The band gap is 1.34 eV in Ho4O4Se3, against 1.2 eV in Cu2Se. For CdGa2Se4, $E_g$ = 2.43 eV. The accepted value for the band gap of TlFeSe2 is 0.68 eV.